Some typical values of the bandgap are 4.25 eV for dilead molybdate (Pb₂MoO₅) and 0 eV for AgMo₆S₈.